For NbNi₂Ga, the forbidden gap is zero. BaNb₂P₂O₁₁ is a wide-gap material with a forbidden gap of 3.55 eV.